The valence and conduction bands of KLaGeS4 are separated by approximately 3.4 eV.

Eg(ZnEuGeS4) = 2.26 eV.

Ge2Y has no energy gap: it is a metal.

MnZn(GeN2)2 possesses an energy gap of 2.6 eV.

Ge0.8Si0.2 has a 0.86 eV energy gap.

It takes 1.42 eV to lift an electron across the energy gap of GeS0.63Se0.37.

Eg(Ag2In2GeSe6) = 1.55 eV.

La4Ge3S6O6's energy gap is approximately 3.67 eV.

YbAgGe is a metal (Eg = 0 eV).

BaGe2 possesses an energy gap of about 1.0 eV.